{"formula": "Ta (Im-3m, 300 K): Volume per atom of bcc Ta compressed to 50.2 GPa in helium at 300 K (1986 ruby scale), down from 18.033 A^3 at ambient pressure", "source": "experimental", "value [A^3/atom]": 14.919}
{"formula": "Se (R-3m, powder, 295 K): Volume per atom V0, extrapolated to zero pressure, of a third-order Birch-Murnaghan fit to the volume of beta-Po-type Se against pressure at about 94-120 GPa (with B0 = 83 GPa and B0' = 3.77)", "source": "experimental", "value [A^3/atom]": 20.1}
{"formula": "Sb (Im-3m, 295 K): Volume per atom of body-centred cubic antimony (Sb-III) compressed to 28 GPa at room temperature, from the experimental equation of state", "source": "experimental", "value [A^3/atom]": 20.54}
{"formula": "Ta (Im-3m, 300 K): Volume per atom of bcc Ta compressed to 5.0 GPa in helium at 300 K (1986 ruby scale), down from 18.033 A^3 at ambient pressure", "source": "experimental", "value [A^3/atom]": 17.585}
{"formula": "Zr (Im-3m, polycrystal, 295 K): Volume per atom of bcc (beta) Zr compressed to 50.2 GPa at room temperature (down from 17.514 A^3 at 36.0 GPa)", "source": "experimental", "value [A^3/atom]": 16.348}